The band gap is 0.34 eV for CaIrO₃, 3.91 eV for ScCuCa0.01O2, 10.5 eV for CaCl₂ and 0 eV for Ca₃Ir₄Sn₁₃.